CuPb13Sb7S24 has a 1.44 eV band gap. LaSb2 has no band gap: it is a metal. The band gap in Cs3Bi0.8Sb1.2Br9 amounts to 2.45 eV. Going from Cs3Sb to KSbS2, the band gap rises from 1.6 eV to 1.67 eV. KHgSbSe3 is a semiconductor with a band gap of 1.85 eV. For HgCr2S4, E_g = 1.4 eV. Zn0.07Cd0.93S has a 2.5 eV band gap. For Cs2InP2S7, the band gap is around 3.24 eV. E_g(Ag0.5In0.5ZnS2) = 1.95 eV.